Values from experiment

composition, source, unit cell
Lu2Ge2O7 (P41212), measured, "a = 6.728 Å, c = 12.225 Å"